Values from experiment

compound & method & value [K] \\
\hline
MnS2 (Pa-3): Antiferromagnetic Néel temperature of unstrained MnS2 at atmospheric pressure, the starting point of a pressure series reaching 5.3 GPa & experiment & 48.2 \\
Fe (Im-3m): Ferromagnetic Curie temperature of disordered bcc (A2) iron with 10 at.% Al; it falls as Al is added & experiment & 1018 \\